AgHgPS4
Energy gap: 2.63 eV

Ag7PbP3S12
Energy gap: 2.09 eV